Li₂Cd₃(SeO₃)₄ has a 4.88 eV band gap.

BaZr0.5Sn0.5O3 has a 4.2 eV band gap.